Energy gap
- Rb4GeP4Se12: 2.0 eV
- ZrGe: 0 eV
- AgGaGe2Se6: 2.15 eV
- Na2In2GeSe6: 2.47 eV
- La4Ge3S6O6: 3.67 eV
- CeNiGe3: 0 eV